Cs2NaLu0.995Ce0.005Br6 is an insulator. Its band gap is 6.46 eV. With a band gap of around 2.4 eV, NaIn5S8 is a semiconductor. NaOsO3 is a narrow-gap material with a band gap of about 0.1 eV. Another example is NaSc(SeO3)2, with a band gap of 5.5 eV. Another example is Na2GeSe3, with a band gap of approximately 2.6 eV. Na2Ta4O11 is a wide-gap material with a band gap of 4.3 eV.